Disodium tin trioxide (Eg = 4.2 eV) is a wide-gap material. Na2Ga2SiS6 is characterized by a band gap of approximately 3.93 eV. It takes 3.47 eV to lift an electron across the band gap of NaBi(WO4)2. Take the band gap of Na6Pb3(PS4)4 to be 2.7 eV. Na6CdS4 is a semiconductor whose band gap is 2.92 eV. Sodium metaantimonate is a wide-gap material whose band gap is 3.6 eV. It takes 2.6 eV to lift an electron across the band gap of Na2GeSe3. The accepted value for the band gap of NaYbSe2 is about 1.9 eV. The conduction band of Na6Si3S8O lies about 3.57 eV above its valence band. Elemental sodium is a metallic conductor, and has no band gap.